Table 1. Band gap of some solids
Material	$E_g$ (eV)
LaPd2Si2	0
Si0.096Ge0.882Sn0.022	0.74
Mg2Ge0.6Si0.4	0.75
Na3Si17	0
IrSi3	0
Be2SiO4	8.5